It takes about 1.5 eV to lift an electron across the band gap of Ti(SnO2)2. PdSn2 is metallic, so its band gap is 0 eV. Nb3Sn2 is a metal (E_g = 0 eV). K2SnAs2S6 is known to have a band gap of around 1.89 eV.